Tl2Hg3Te4's band gap is 0.9 eV. Another example is mercury indium selenide (HgIn2Se4), with a band gap of approximately 1.45 eV. Mercury gallium selenide (HgGa2Se4) is a semiconductor. Its band gap is 1.95 eV. The band gap in RbHgSbSe3 amounts to approximately 1.75 eV.